The bandgap of ZnIn₂Se₄ is approximately 1.82 eV.

The bandgap in ZnCdSe₂ amounts to about 2.1 eV.

UCo₂Zn₂₀ has no bandgap: it is a metal.

What is the bandgap of Cd0.9482Zn0.0518Te? It is 1.54 eV.

CsZnErSe₃'s bandgap is 2.63 eV.

ZnCaOS is a wide-gap material. Its bandgap is 3.7 eV.

YbZnSn has no bandgap: it is a metal.

Consider KYbSiS₄, which has a bandgap of around 2.34 eV.

CeYbS₃ possesses a bandgap of about 1.3 eV.

YbB₆ possesses a bandgap of 0.3 eV.